Some typical values of the bandgap are 0 eV for Al2Sc, 3.2 eV for ScV0.6P0.4O4, 1.51 eV for ScTlS2, 7.2 eV for scandium phosphate (ScPO4), 0 eV for CsNi2Se2, 0.33 eV for Bi2Te2.1Se0.9, 4.39 eV for Cd3Se3O10, 2.42 eV for ZnSe0.91Te0.09, 0 eV for LuMo6Se8 and 1.87 eV for Nd4Se3O4.